Measured properties

- CaMg2Sb2 (P-3m1, polycrystal): unit cell (measured) a = 4.65 Å, c = 7.56 Å
- SnSe (Pnma, ceramic, orthorhombic Pnma layered, Pnma setting, 300 K): unit cell (measured) a = 11.48 Å, b = 4.15 Å, c = 4.43 Å
- TbO2 (Fm-3m): unit cell (measured) a = 5.21 Å, 11.8 Å³ per atom
- LiPt7 (Fm-3m): unit cell (measured) a = 7.72 Å
- KRbC2 (Pnma, powder, 298 K): unit cell (measured) a = 8.09 Å, b = 5.22 Å, c = 9.58 Å
- Ba2CoGe2O7 (P-421m, tetragonal melilite, 300 K): unit cell (measured) a = 8.39 Å, c = 5.56 Å
- HoCo0.5Cr0.5O3 (Pnma, orthorhombic perovskite, GdFeO3 type, Pbnm setting, 300 K): unit cell (measured) a = 5.2 Å, b = 5.47 Å, c = 7.46 Å
- LiFeGe2O6 (P21/c): unit cell (measured) 11.1 Å³ per atom
- Ce3Ag4Sn4 (Immm, powder): unit cell (measured) a = 4.68 Å, b = 7.36 Å, c = 15.55 Å
- ZrMn6Sn5.8In0.2 (P6/mmm): unit cell (measured) a = 5.44 Å, c = 8.97 Å
- MgB2 (P6/mmm): unit cell (measured) a = 3.08 Å, c = 3.52 Å
- Li5Tl2 (R-3m): unit cell (measured) a = 4.72 Å, c = 20.4 Å, 18.7 Å³ per atom
- Na7AlH2C4O12F4 (P-1): unit cell (measured) 11.0 Å³ per atom
- Ti0.975Cr0.025O2 (P42/mnm): unit cell (measured) c = 2.95 Å
- P3N5 (Imm2, powder): unit cell (measured) a = 2.62 Å
- CsSi3HO7 (P212121): unit cell (measured) a = 4.91 Å, b = 10.32 Å, c = 14.11 Å, 14.9 Å³ per atom